What is the band gap of LiGaSe2? It is around 3.57 eV.

For Ga(IO3)3, the band gap is about 3.94 eV.

For Mo2GaC, the band gap is zero.

For GaP, the band gap is around 2.26 eV.